| Compound | Eg (eV) |
|---|---|
| K2SiF6 | 9.6 |
| K2Ti4O9 | 3.54 |
| KB3P2S10 | 3.49 |
| K3Sb (α) | 1.1 |
| K2Hg6S7 | 1.51 |
| K0.8Fe1.6Se2 | 0.5 |
| KTiAsO5 | 3.29 |
| KFeS2 | 0.35 |
| KYGeS4 | 3.15 |
| K2Cd(SeO3)2 | 4.77 |